UIrGe has a bandgap of 0 eV. It is a metal. For UPt₃, the bandgap is zero. The bandgap of UCo₂ is 0 eV, as it is metallic. UIr is a metal (Eg = 0 eV).